Lanthanum(III) fluoride (LaF3) (Eg = 9.7 eV) is an insulator. Ba2La2Zn(WO6)2 has a gap of approximately 3.75 eV. The valence and conduction bands of CsLaGeS4 are separated by 3.6 eV. Lanthanum dihydride is metallic, so its gap is 0 eV.